Values from experiment

According to lab measurements, ThFe2 (I4/mmm) has a unit cell of a = 4.038 Å, c = 9.82 Å, 26.69 Å³ per atom.

In the laboratory, Cs2NiP2S6 (P21/c) shows a unit cell of 26.35 Å³ per atom.

In the laboratory, C13H5FN2Se (P-1, 295 K) shows a unit cell of 11.88 Å³ per atom.

According to lab measurements, C5H5AlBr3N (P21/c, 123 K) has a unit cell of a = 6.664 Å, b = 16.114 Å.

In the laboratory, Fe7Mo6 (R-3m) shows a unit cell of a = 4.757 Å, c = 25.753 Å.

According to lab measurements, Nd3Fe5O12 (Ia-3d, 298 K) has a unit cell of a = 12.613 Å, 12.54 Å³ per atom.

According to lab measurements, NiHg2Sb2H24C6Se6N6 (C2/c, 296 K) has a unit cell of 12.59 Å³ per atom.

In the laboratory, Fe3O4 (Fd-3m, 8 K) shows a unit cell of a = 8.386 Å, 10.53 Å³ per atom.

In the laboratory, Ca2MgSi2O7 (P-421m) shows a unit cell of a = 7.73 Å, c = 5.01 Å, 12.47 Å³ per atom.

In the laboratory, KCuSe (P63/mmc) shows a unit cell of a = 4.18 Å, c = 9.54 Å, 24.06 Å³ per atom.

According to lab measurements, USi2Rh2 (I4/mmm) has a unit cell of a = 4.01 Å, c = 10.01 Å, 16.10 Å³ per atom.

According to lab measurements, PbGa2S4 (Fddd, 300 K) has a unit cell of a = 12.167 Å, b = 20.418 Å, c = 20.701 Å.

According to lab measurements, Al2FeO4 (Fd-3m) has a unit cell of a = 8.156 Å, 9.69 Å³ per atom.

According to lab measurements, C5H11CuN3O3 (P-1, 298 K) has a unit cell of 9.16 Å³ per atom.

According to lab measurements, Ni3B (Pnma, 293 K) has a unit cell of a = 5.222 Å, b = 6.617 Å, c = 4.392 Å, 9.48 Å³ per atom.

In the laboratory, C14H18CuN4O10 (P21/c, 100 K) shows a unit cell of 9.09 Å³ per atom.

In the laboratory, KMnF4 (P21/c, powder, 19.1 K) shows a unit cell of b = 7.629 Å.

In the laboratory, BaIr2P2 (I4/mmm, ThCr2Si2-type tetragonal) shows a unit cell of a = 3.947 Å, c = 12.559 Å.

In the laboratory, TiAg (P4/mmm) shows a unit cell of a = 2.902 Å, c = 4.077 Å, 17.17 Å³ per atom.

According to lab measurements, DyNiAl3 (Pnma, polycrystal) has a unit cell of b = 4.035 Å.

According to lab measurements, Eu3B2O6 (R-3c) has a unit cell of a = 9.069 Å, c = 12.542 Å, 13.54 Å³ per atom.

According to lab measurements, KNO3 (Pnma) has a unit cell of b = 5.414 Å.

In the laboratory, C8H9NO3 (P-1, 150 K) shows a unit cell of 9.13 Å³ per atom.

In the laboratory, C3H6O6N8 (P-1, 298 K) shows a unit cell of 10.13 Å³ per atom.